It takes 0.23 eV to lift an electron across the forbidden gap of Cd3As1.32P0.68. For CrFeAs, the forbidden gap is zero. The forbidden gap of In0.91Ga0.09As (0.47 eV) is narrower than that of K3Ta2AsS11 (2.21 eV). How wide is the forbidden gap in KTiAsO5? It's approximately 3.29 eV. The forbidden gap of silver thioarsenite (Ag3AsS3) is around 2.0 eV.